PdRhO2 is a metallic conductor, and has no band gap.

Pd3B has a band gap of 0 eV. It is a metal.

Take the band gap of GdPdBi to be 0.08 eV.

Pd has no band gap: it is a metal.